Reported measurements

compound	value (experimental) [A]
TiAl3 (I4/mmm): Measured lattice constant a of TiAl3 in the metastable cubic L12 (Pm-3m) structure; the same work gives a = 3.851 Å and c = 8.612 Å for tetragonal D022 (I4/mmm)	3.967
ZnTe (F-43m, powder, 10 K): Amount by which the Zn-Se nearest-neighbour bond is shorter than the Zn-Te bond within the same zincblende ZnSe1-xTex alloy (Se fractions 1/6 to 5/6); the two bonds stay distinct, near their end-member lengths	0.14
Bi2TeSe2 (R-3m, powder): lattice constant a (hexagonal axes) of the R-3m phase compressed to 5.5 GPa (4.2026 A at 0.4 GPa)	4.0833
SrNbO3 (Pm-3m, powder): Longer edge c of the pseudo-tetragonal perovskite subcell of orthorhombic, octahedrally tilted SrNbO3; the tilting splits the cubic edge into a = 4.025 A and c = 4.032 A. Neutron data on this form fit Cmcm and Pnma equally well, and the authors chose Pnma for its smaller cell; the subcell does not depend on that choice	4.032
Sn (I41/amd): Cubic lattice constant of tin after changing from β-Sn to the diamond structure (α-Sn), at 296 K and ambient pressure (β-Sn at 296 K has a = 5.832 Å, c = 3.183 Å)	6.491
BaO2 (I4/mmm, powder, 300 K): Shortest O···O contact between neighbouring peroxide groups in the high-pressure Cmmm phase of BaO2 at 49.4 GPa (against 3.31 Å in the I4/mmm phase at ambient pressure)	2.43
In3S4 (Fd-3m, film): Mean V-S bond length around V substituting for In (assigned to the 6-fold site) in cubic spinel α-In2S3 (In-deficient In3S4) with 5.9 at.% V of all atoms, grown at 300 °C and more disordered; the host's 6-fold In-S bond is about 2.64 Å	2.467
GeTe (Fm-3m, 293 K): Lattice constant b of the Pnma phase (GeTe-III, beta-GeSe type, 4 formula units per cell) that forms from rocksalt GeTe under pressure, measured at 18.8 GPa	3.9249
CaO (Fm-3m, powder, 295 K): Cd-Ca second-neighbour distance around Cd in rocksalt CaO with 10% of the Ca replaced by Cd, at room temperature	3.397
CaF2 (Fm-3m): Mean Er-F first-shell bond length in bulk Er-doped CaF2, where Er3+ on Ca sites clusters with interstitial F (9 F neighbours; Er amount not stated)	2.35
K2SnCl6 (P4/mnc): Measured lattice constant along the fourfold axis (c; the source's table calls it b) of the unchanged tetragonal P4/mnc phase, stable between about 255 and 262 K	9.98
KTaO3 (Pm-3m, film, 9.3 nm): Out-of-plane lattice constant c at room temperature of KTaO3 in the polar tetragonal P4mm phase, stabilised by 2.1% in-plane compressive strain on SrTiO3(001) (unstrained cubic Pm-3m KTaO3 has a = 3.988 A; the elongation includes the elastic response to the strain)	4.063
Ca1.9Sr0.1RuO4 (Pbca, surface, (001) face, layered perovskite, Pbca bulk, metallic, 300 K): inward displacement of topmost Ca/Sr ions (magnitude), pg surface	0.06